| Material | E_g (eV) |
|---|---|
| KBa₂SnS₄Cl | 2.3 |
| KYGeS₄ | 3.15 |
| K₃GeS₃(OH)(H₂O) | 3.7 |
| Na0.2K0.8AsSe2 | 2.07 |
| KCaF₃ | 10.86 |
| K₂Au₂SnS₄ | 2.78 |
| KHgAs | 0.14 |
| K₂SnAs₂S₆ | 1.89 |
| K₂Ti₄O₉ | 3.54 |
| K₂Zn₃Se₄ | 3.0 |